Band gap
- LaVO₃: 1.1 eV
- In₂O₃: 2.8 eV
- Ba₅(BO₃)₃F: 5.3 eV
- Sr₁₈Ge₉O₅S₃₁: 3.61 eV
- SrGeOSe₂: 3.16 eV
- B₂O₃: 9.0 eV
- Sr₄V₂(Se₂O₇)₃: 2.66 eV
- LaBi₂ClO₄: 2.79 eV
- Ca₂Sb₂O₇: 4.02 eV
- K0.3MoO3: 0.15 eV